Some typical values of the forbidden gap are 2.0 eV for MnS2 and 9.0 eV for MnF2.